For LuFeO3, the band gap is approximately 2.06 eV.

How wide is the band gap in Sn0.97Ni0.03O2? It's approximately 3.76 eV.

The band gap in gallium(III) iodate amounts to 3.94 eV.

Rhenium trioxide is a metal (Eg = 0 eV).

AgLu(MoO4)2 is a wide-gap material. Its band gap is about 3.08 eV.

Nickel(II) niobate is characterized by a band gap of 2.2 eV.